Band gap
- rhodium diselenide (RhSe₂): 0.6 eV
- Ce₂Rh₃Si₅: 0 eV
- CeRh₂: 0 eV
- MoRh₂: 0 eV
- Rh₁₇S₁₅: 0 eV
- BaRh₂P₂: 0 eV